Band gap
- K2Cd2Te3: 1.93 eV
- RhTe2: 0 eV
- Mo0.91W0.09Te2: 0.98 eV
- Sn1.03Te: 0.21 eV
- LiInTe2: 1.5 eV
- Li2ZrTeO6: 4.06 eV
- Cd0.9482Zn0.0518Te: 1.54 eV
- CuGaTe2: 1.23 eV
- Pr2TeO2: 2.6 eV
- Te2V2O9: 2.0 eV